Iron orthoniobate is a semiconductor whose band gap is approximately 2.05 eV. LaFePO is metallic, so its band gap is 0 eV. NaBiMoWO8 possesses a band gap of approximately 3.24 eV. For silver bismuthate, the band gap is approximately 0.87 eV. The band gap of Sr5Nb4O15 is 4.04 eV. The band gap in barium monoaluminate (BaAl2O4) amounts to approximately 5.8 eV.